Band gap
- nickel monoboride (NiB): 0 eV
- Ni(CN)2: 2.0 eV
- NpOs2: 0 eV
- NpAl2: 0 eV
- Eu4O4Se3: 1.26 eV
- Ti0.99Sn0.01O2: 3.32 eV
- niobium monoxide (NbO): 0 eV
- scandium iodate: 4.52 eV
- beryllium aluminum silicate: 8.9 eV
- BaLa2Ti3O10: 3.33 eV